CdGeAs₂ is a semiconductor whose band gap is about 0.53 eV.

Consider Cu₂GeS₃, which has a band gap of 1.59 eV.

The band gap of Ag₈GeS₆ (1.39 eV) is narrower than that of Ag₂GeS₃ (1.98 eV).